## Nb0.85Zr0.15 (Im-3m, McMillan)
Measured results
electron–phonon coupling constant: 0.92